The bandgap is 3.5 eV for zinc metastannate (ZnSnO3), 3.9 eV for zinc iodate, 3.6 eV for Na2Zn2S3, 2.61 eV for Zn0.92Cd0.08Se, 5.93 eV for KZn2BO3Br2, 2.52 eV for Zn0.25Mn0.75Ga2Se4, 4.48 eV for BaZn(TeO3)Cl2, 1.6 eV for Ca2ZnN2, 2.2 eV for copper zinc silicon selenide (Cu2ZnSiSe4) and 5.33 eV for Zn2BHO4.